Bandgap
- Zn3WN4: 4.0 eV
- Li2ZnSnS4: 2.87 eV
- Zn0.24Ga0.76N0.76O0.24: 2.78 eV
- zinc tin antimonide (ZnSnSb2): 0.4 eV
- InGaZn9O12: 3.02 eV
- Zn2NCl: 3.21 eV
- Cu1.85Zn0.66Cd0.44SnS4.1: 1.41 eV
- zinc iodate (Zn(IO3)2): 3.9 eV
- LaZnPO: 1.5 eV
- CeMgZn2: 0 eV